SnI₂(O₃F)₂
Energy gap: 4.08 eV

C₁₆H₂₂Br₆F₂N₂Sn
Energy gap: 2.58 eV

Sr₂TiO₃F₂
Energy gap: 3.36 eV

LiBaF₃
Energy gap: 9.8 eV

CsF
Energy gap: 9.9 eV

RbF
Energy gap: 10.3 eV